Laboratory data

[lab-measured] KFeSi3O8 (P-1, at 589 nm, greatest principal value): refractive index = 1.6